Reported measurements

In the laboratory, Co0.5Fe0.5Sb2O4 (P42/mbc, powder, schafarzikite type, tetragonal) shows a unit cell of a = 8.537 Å, c = 5.93 Å.
According to lab measurements, Ba0.95Cs0.05Fe2Se3 (Pnma, 300 K) has a unit cell of a = 11.865 Å, b = 5.472 Å, c = 9.178 Å.
According to lab measurements, H4CN2O2 (P212121, 100 K) has a unit cell of a = 4.602 Å, b = 7.367 Å, c = 8.68 Å, 8.18 Å³ per atom.
According to lab measurements, TmTiSi (P4/nmm, powder) has a unit cell of a = 3.989 Å.
In the laboratory, CaMoO4 (I41/a) shows a unit cell of a = 5.222 Å, c = 11.425 Å, 12.98 Å³ per atom.
In the laboratory, V2CoH4O8 (Pnma, 273 K) shows a unit cell of a = 5.568 Å, b = 10.692 Å, c = 11.859 Å, 11.77 Å³ per atom.
According to lab measurements, NaSmS2 (R-3m, powder) has a unit cell of a = 4.057 Å, c = 19.99 Å.
In the laboratory, BaFZnAs (P4/nmm, powder, tetragonal ZrCuSiAs-type, 300 K) shows a unit cell of a = 4.238 Å, c = 9.528 Å.
According to lab measurements, BaSc2O4 (C2/c) has a unit cell of 14.05 Å³ per atom.
In the laboratory, Y3Fe5O12 (Ia-3d) shows a unit cell of a = 12.375 Å, 11.84 Å³ per atom.
According to lab measurements, ThFe2SiC (Cmcm) has a unit cell of c = 6.95 Å.
According to lab measurements, PrSF (P4/nmm, 293 K) has a unit cell of a = 3.963 Å, c = 6.927 Å.
According to lab measurements, NbFeGe (Ima2, powder) has a unit cell of c = 6.5 Å.
In the laboratory, GaS (P63/mmc) shows a unit cell of a = 3.585 Å, c = 15.5 Å, 21.57 Å³ per atom.
In the laboratory, CdB2F8 (Pbca, 293 K) shows a unit cell of a = 8.746 Å, b = 13.225 Å, c = 9.127 Å, 12.00 Å³ per atom.
In the laboratory, RbW3O9 (P63/mcm) shows a unit cell of a = 7.394 Å, c = 7.576 Å, 13.80 Å³ per atom.
According to lab measurements, Na4BeAlSi4ClO12 (I-4, 338 K) has a unit cell of a = 8.626 Å, c = 8.856 Å, 14.33 Å³ per atom.
According to lab measurements, MgAl2O4 (Fd-3m, powder, spinel) has a unit cell of a = 8.084 Å.
According to lab measurements, CCl3F3Si (C2/m) has a unit cell of a = 11.644 Å, b = 9.383 Å, c = 6.227 Å.
In the laboratory, La2O3Mn2Se2 (I4/mmm, powder, tetragonal 2322 layered oxyselenide, 300 K) shows a unit cell of a = 4.133 Å, c = 18.822 Å.
In the laboratory, Bi6As9Se4S10O20F65 (P-1, 125 K) shows a unit cell of 15.87 Å³ per atom.
According to lab measurements, Sr2MnGaO5 (Ima2) has a unit cell of a = 16.197 Å, b = 5.526 Å, c = 5.386 Å, 13.39 Å³ per atom.
According to lab measurements, TbCo2Zn20 (Fd-3m, powder, cubic CeCr2Al20 type, 1.4 K) has a unit cell of a = 14.029 Å.
According to lab measurements, Fe0.32Ti2S4 (C2/m) has a unit cell of a = 12.903 Å, b = 3.428 Å, c = 5.958 Å.
According to lab measurements, C5H5O2 (P21/c, 100 K) has a unit cell of 9.22 Å³ per atom.
According to lab measurements, BaLiB9O15 (R3c, 290 K) has a unit cell of a = 10.973 Å, c = 17.049 Å, 11.40 Å³ per atom.
According to lab measurements, BaAs3 (C2/m) has a unit cell of a = 10.162 Å.
According to lab measurements, LaB3C15N9F15 (P63/m, 100 K) has a unit cell of a = 13.162 Å, c = 8.359 Å, 14.58 Å³ per atom.
In the laboratory, C4H8O2NBr (P212121, 90 K) shows a unit cell of a = 6.143 Å, b = 9.42 Å, c = 11.039 Å, 9.98 Å³ per atom.
In the laboratory, Sr(BeN)2 (I4/mcm) shows a unit cell of a = 5.621 Å, c = 7.551 Å.
According to lab measurements, Zn0.975Na0.025O (P63mc, film) has a unit cell of a = 3.268 Å, c = 5.21 Å.
According to lab measurements, Ge0.99Ti0.01Te (R3m, 295 K) has a unit cell of a = 4.164 Å, c = 10.659 Å.